For Cs3Bi1.34Sb0.66Br9, the band gap is around 2.49 eV. For Bi0.6Sb1.4Te3, the band gap is 0.18 eV. For BaRu4Sb12, the band gap is zero. CoSbS's band gap is 0.69 eV.